Some typical values of the energy gap are 3.68 eV for Zn3Pb3TeV2O14 and 2.36 eV for Ca2Sb2O2S3.